How wide is the band gap in copper tungsten sulfide (Cu2WS4)? It's approximately 2.1 eV.

The band gap of CeCuAl3 is 0 eV, as it is metallic.